Consider CsLaGeS4, which has a gap of 3.6 eV. Consider Ba3GeS5, which has a gap of around 3.0 eV. MgMo6S8 has no gap: it is a metal. Ag5P(S2Cl)2 has a gap of approximately 2.71 eV. With a gap of 1.9 eV, AgInS2 (chalcopyrite) is a semiconductor. Tl3TaS4 is a semiconductor. Its gap is 2.6 eV.